Experimental results

compound	value (experimental) [K]
Fe5SiB2 (I4/mcm, powder): Spin-reorientation temperature (easy-plane ferromagnet below, easy c axis above) of undoped Fe5SiB2 from 11B NMR, the Ge-free reference for replacing Si by Ge	172
CrCl3 (R-3, 6-layer polytype, film, 1 layer): Curie temperature of a single CrCl3 layer, below which it orders ferromagnetically with the moments in the plane (2D XY-like)	12.95
MnPt3 (Pm-3m): Curie temperature of bulk chemically ordered MnPt3: the Mn spins order parallel (ferromagnetic ground state) below about 390 K	390
Ta2VO6 (P42/mnm, powder): Néel temperature, 21(1) K, of VTa2O6 with V and Ta ordered in the trirutile pattern: long-range antiferromagnetic order with propagation vector (1/2 0 1/2). It is a magnetic ordering temperature, not a cation order-disorder one, and no value for another V/Ta arrangement is given	21
MnFe2Si (Fm-3m, polycrystal): Ferromagnetic Curie temperature of MnFe1.9Co0.1Si (5% of the Fe replaced by Co), up from 220 K in undoped MnFe2Si	298
Nb3Sn (Pm-3n, polycrystal): Superconducting ordering temperature (midpoint of the resistive transition) of Nb3Sn with 0.9 at% Ga on Sn sites, up from 17.8 K in undoped filaments made the same way	18.25
VSb2O5 (C2/c, powder): Temperature of the proposed spin-Peierls transition of the antiferromagnetic V4+ chains to a nonmagnetic, spin-gapped singlet state (not Neel order), from the steepest drop of the susceptibility and the minimum of the ESR linewidth; not confirmed by diffraction	13
SnS (Pnma): Temperature of the structural transition from Pnma to Cmcm on heating, with all S replaced by Se (x = 1, SnSe); lower than the 875 K of unsubstituted SnS	803
BaMnF4 (Cmc21, powder): Néel temperature of BaMnF4 for three-dimensional antiferromagnetic order, seen as a kink in the magnetisation cooled in 200 Oe	26
Na2IrO3 (C2/m, polycrystal): Approximate magnetic ordering temperature from a broadened heat-capacity anomaly with 20% of the Ir replaced by Ru, down from 14.7 K undoped; the authors call the order antiferromagnetic, later work finds spin-glass freezing	6.3
ZrCo2 (Fd-3m): Lowest temperature down to which ZrCo2 was found to remain a Pauli paramagnet, with no freezing of the Co spins detected (the limit of the measurement, not a transition temperature)	4.2
Sm(MnSi)2 (I4/mmm): Neel temperature (antiferromagnetic order of the Mn moments) with 20% of Si replaced by Ge, down from 432 K for SmMn2Si2 in the same study	417